LiGa0.55In0.45Te2 has a gap of around 1.84 eV.

The gap of UPtGa is 0 eV, as it is metallic.

Another example is Al0.25Ga0.25In0.5P, with a gap of approximately 2.25 eV.

For ZnGaTe2, E_g = 1.2 eV.

Gallium(III) arsenide is a semiconductor whose gap is about 1.42 eV.

Neodymium gallium oxide is a wide-gap material with a gap of 3.8 eV.